{"formula": "WC1.007 (P-6m2, 296 K)", "source": "measured", "Poisson's ratio": 0.18}
{"formula": "BaSnO3 (Pm-3m, polycrystal, 95% dense)", "source": "measured", "Poisson's ratio": 0.22}
{"formula": "TiB1.97 (P6/mmm)", "source": "measured", "Poisson's ratio": 0.11}
{"formula": "NbN (P63/mmc, ceramic, hexagonal epsilon-NbN, 300 K)", "source": "measured", "Poisson's ratio": 0.27}
{"formula": "Al(FeB)2 (Cmmm, polycrystal, 298 K)", "source": "measured", "Poisson's ratio": 0.23}
{"formula": "Nb2AlC (P63/mmc, polycrystal)", "source": "measured", "Poisson's ratio": 0.21}
{"formula": "Lu2SiO5 (C2/c, polycrystal, 295 K)", "source": "measured", "Poisson's ratio": 0.24}
{"formula": "SnAu5 (R32)", "source": "measured", "Poisson's ratio": 0.4}
{"formula": "Ag2Se0.95S0.05 (P212121)", "source": "measured", "Poisson's ratio": 0.41}
{"formula": "Hf3Mn(CuS4)2 (Fd-3m, 298 K)", "source": "measured", "Poisson's ratio": 0.29}
{"formula": "Na2Ga6Te10 (R32, polycrystal, 94% dense, 295 K)", "source": "measured", "Poisson's ratio": 0.22}
{"formula": "Rb (Im-3m)", "source": "measured", "Poisson's ratio": 0.35}